How wide is the band gap in CaAl₂S₄? It's about 4.63 eV.

CePd₂Al is a metallic conductor, and has no band gap.